Consider CsTaN₂, which has a bandgap of 2.2 eV. Going from BaTaO₂N to Tl₃TaS₄, the bandgap rises from 1.8 eV to 2.6 eV. Take the bandgap of KBa₂Ta₃O₁₀ to be 3.5 eV.